Table 1. Energy gap of some solids
Material	E_g (eV)
Mg3Sb2	0.82
AuSb2	0
NaSb3F10	5.0
InSb	0.17
Co(SbO3)2	1.82
Ba2GdSbO6	4.46